La₂Mo₃O₁₂
Energy gap: 3.6 eV

Cu0.11Li0.89GaO2
Energy gap: 3.0 eV

Ba0.5Sr0.5Nb2O6
Energy gap: 3.4 eV

Sr₂V₂Se₃O₁₃
Energy gap: 2.96 eV